K₂PdBr₄
Forbidden gap: 1.82 eV

Re₆S₈Br₂
Forbidden gap: 1.7 eV

Y₂C₂Br₂
Forbidden gap: 0 eV

Cs3Bi0.4Sb1.6Br9
Forbidden gap: 2.47 eV